formula, source, value [Mbar]
"TiSi2 (Fddd, powder): Linear modulus -a dP/da of the a axis (8.27 A) of C54 TiSi2 under hydrostatic pressure, the inverse of its linear compressibility (positive: the axis shortens under pressure)", experimental, 3.18
"V2O3 (R-3c, 295 K): Isothermal bulk modulus of corundum-type V2O3 from the fall in cell volume under hydrostatic pressure up to about 120 kbar at room temperature; the compression is anisotropic, with c/a rising with pressure", experimental, 1.75